Rb₄GeP₄Se₁₂ is characterized by a band gap of approximately 2.0 eV. The band gap of MgSiP₂ is about 2.03 eV. Eg(CoP₂) = 0.34 eV. Another example is PdPAs, with a band gap of 0.45 eV. ScV0.6P0.4O4's band gap is 3.2 eV. For LiCdP, Eg = 1.3 eV.